Band gap
- Ce₃Br(SiS₄)₂: 2.82 eV
- CeBRh₃: 0 eV
- CeRh₃: 0 eV
- CeSbSe₂O: 0.6 eV
- CeIr₃B₂: 0 eV
- CeSi: 0 eV